beryllium monosulfide (BeS)
Forbidden gap: 5.5 eV

palladium(II) sulfide (PdS)
Forbidden gap: 1.6 eV

CsCuCe2S6
Forbidden gap: 2.0 eV

KSbS2
Forbidden gap: 1.67 eV

EuZrS3
Forbidden gap: 1.09 eV

LaOBiS2
Forbidden gap: 1.0 eV